It takes approximately 3.7 eV to lift an electron across the band gap of CsGdZnS3.

Consider Zn2Te3O8, which has a band gap of 3.75 eV.

Zinc germanium diarsenide is a semiconductor. Its band gap is approximately 1.15 eV.

ZnCd2Se3's band gap is 1.99 eV.